The bandgap of EuSe (1.8 eV) is narrower than that of EuErCuS3 (1.93 eV).